The accepted value for the band gap of RbZn2BBr2O3 is about 5.79 eV.

Another example is CsPbBr2Cl, with a band gap of about 2.57 eV.

Consider CsSnCl2.7Br0.3, which has a band gap of around 2.71 eV.

Barium fluoride bromide is an insulator whose band gap is 8.3 eV.